Experimental results

## NbI2O (C2, film): Shift of the Raman-active longitudinal (LO) Nb-O stretching mode at 603 cm-1 per percent of uniaxial tensile strain applied in the layer plane perpendicular to the polar axis (the nonpolar [001] direction of the C2 cell). Negative means the mode softens under tension. The strain is the nominal strain of the polymer substrate, incompletely transferred to the flake, so the magnitude is a lower bound
Experimental results
value: -10 cm-1 per % strain

## Se (P3121, nanostructure): Increase (blue shift) of the A1 chain-breathing Raman mode (237 cm-1) of trigonal Se per 1% of uniaxial, not biaxial, compressive strain along the c axis (the chains), for compression up to about 0.9%; a positive value means the frequency rises under compression
Experimental results
value: 0.7 cm-1 per % strain

## C (P63/mmc, nanostructure, 1 layer): Shift of the two-phonon Raman 2D band of monolayer graphene per 1% of equibiaxial in-plane tensile strain (negative = softens under tension). Mean over flakes, +/- 6, at 785 nm excitation, for strains of up to about 0.3-0.4%
Experimental results
value: -148.2 cm-1 per % strain